Tl2Sn(AsS3)2 has a 1.68 eV bandgap.

CdAl2S4 is a wide-gap material with a bandgap of about 4.2 eV.

How wide is the bandgap in Ag2ZnGeS4? It's 2.5 eV.

For Ba2ThCu2S5, the bandgap is 1.86 eV.

The bandgap is 3.67 eV in ZnS, against 2.35 eV in (K3I)SmB12(GaS4)3.